| Compound | E_g (eV) |
|---|---|
| Sr₂MnGe₂OS₆ | 3.2 |
| NdCuTeO | 2.26 |
| Ba₂TbBiO₆ | 0.92 |
| lithium metaborate | 7.56 |
| trivanadium pentoxide | 0.62 |
| Bi₃SbO₇ | 2.71 |